Table 2. Energy gap of some solids
Material	Eg (eV)
LaTa3O9	3.87
LaS3Y	2.0
La2CoIrO6	0.26
LaS0.108Se0.892F	2.23